Ni(CN)2 is a semiconductor. Its band gap is approximately 2.0 eV. Consider Cs2PdBr6, which has a band gap of around 1.6 eV. LaBr3 exhibits a band gap of around 5.3 eV. MgBr2 has a 8.2 eV band gap.